YRh₄B₄ is metallic, so its gap is 0 eV.

Consider Y₄Ti(SeO)₄, which has a gap of 0.32 eV.

The valence and conduction bands of Y₂Cl₃ are separated by 1.14 eV.

It takes about 2.88 eV to lift an electron across the gap of Y₃GaS₆.

YPd₂Pb is a metallic conductor, and has no gap.

For YMnO₃, the gap is approximately 1.28 eV.